Table 5. Gap of some solids
Material	Eg (eV)
LaBr3	5.3
LaTiO3	0.2
La0.92Bi1.08S3	0.98
LaNi9Si4	0